composition, source, unit cell
BaSi7P10 (P1), measured, "a = 6.154 Å, b = 8.042 Å, c = 8.14 Å"
Cu (Fm-3m), measured, "a = 3.615 Å, 11.81 Å³ per atom"
"Ba3V4O13 (C2/c, powder)", measured, "a = 16.107 Å, b = 8.949 Å, c = 10.171 Å"
"H8PdC6N4Cl4 (P21/c, 293 K)", measured, 12.05 Å³ per atom